CuCr2Se4 is a metal ($E_g$ = 0 eV).

Ga2SeTe2 is a semiconductor whose band gap is 1.27 eV.

Y4O4Se2.83 and SrHgGeSe4 have band gaps of 1.28 and 2.42 eV, respectively.